Values from experiment

K2SnCl6 (P4/mnc, powder, P21/n setting, 40 K): Monoclinic angle beta of the low-temperature phase (No. 14) at 40 K, in the P21/n setting (the same angle is 90 degrees in P4/mnc) | measured | value 90.341 degrees
K2SnCl6 (P4/mnc, 262 K): Rotation angle of the SnCl6 octahedra about c in the tetragonal P4/mnc phase at 262 K, measured from their orientation in cubic Fm-3m (where it is zero) | measured | value 2.23 degrees
TiO2 (P21/c, powder): Monoclinic angle beta of baddeleyite-type (P21/c) TiO2 with half of the Ti replaced by Zr, under a pressure of 14.2 GPa at room temperature (not a zero-pressure value) | measured | value 99 degrees
LaNiO3 (R-3c, powder, 300 K): Average (Ni,Co)-O-(Ni,Co) bond angle at room temperature with 30% of the Ni replaced by Co, down from 165.70 degrees in undoped LaNiO3 | measured | value 164.35 degrees
K2SnCl6 (Fm-3m, powder, P21/n setting): Monoclinic angle beta of K2SnCl6 in the P21/n setting of P21/c (90 degrees in cubic Fm-3m) | measured | value 90.13 degrees
NaNbO3 (R3c, powder, 100 K): Antiphase tilt angle of the NbO6 octahedra about the threefold axis in R3c NaNbO3 with 5% of the Na replaced by K, at 100 K (the angle itself, not a change) | measured | value 12.19 degrees
As2O3 (P21/c, P21/n setting): Monoclinic angle beta in the P21/n setting with half the As replaced by Sb in an ordered way (AsSbO3, x = 0.5); it is larger than the 94.329 degrees of pure claudetite As2O3 in the same setting | measured | value 95.039 degrees
V2O3 (R-3c): Angle between the ordered V moment and the hexagonal c axis in the low-temperature antiferromagnetic state (monoclinically distorted); the moment lies perpendicular to a hexagonal a axis | measured | value 71 degrees
SrCuO2 (Cmcm): Mean Cu-O-Cu bond angle along the chain with 10% of the Sr replaced by Ca, down from 175.5 degrees in undoped SrCuO2 | measured | value 174.9 degrees
BiI (C2/m, 135 K): Monoclinic angle of alpha-Bi4I4 (C2/m, two layers per cell) at 135 K; it becomes 107.885 deg in the same crystal as beta-Bi4I4 (C2/m, one layer per cell) at 302 K | measured | value 92.979 degrees
Ce (Fm-3m): Monoclinic angle beta of alpha''-Ce at 56 kbar, in the two-atom body-centred (I2/m) cell, where undistorted fcc would have 90 degrees | measured | value 91.73 degrees